Some typical values of the band-gap energy are 0.15 eV for HoNiSb, 5.3 eV for Ho2O3, 3.29 eV for HoCrO3, 3.03 eV for Ho3GaS6, 3.65 eV for Cs2NaYI6 and 5.9 eV for NaI.